composition	Sommerfeld coefficient (experimental) [mJ/(mol K²)]
SrNi2As2 (I4/mmm, from 0.7 to 3 K, from the heat capacity, on a single crystal)	8.7
Lu (P63/mmc)	8.19
Zr4Pd2O (Fd-3m, from the heat capacity, on a polycrystal)	32.5
CeRu2Ge2 (I4/mmm)	20